Experimental results

formula & method & value [K] \\
\hline
CrSiTe3 (R-3, nanostructure, 5 nm): Ferromagnetic Curie temperature of a 5 nm thick CrSiTe3 flake (uncertainty 1.5 K), lowered from 33 K in the bulk & experiment & 26.5 \\
CrB2 (P6/mmm): Antiferromagnetic Neel temperature of CrB2 grown from boron-rich feed (nominal B/Cr = 2.05, start of ingot; actual defect type and content not measured). Stoichiometric feed gave 86.1 to 88.6 K, with no clear trend in boron content & experiment & 86.4 \\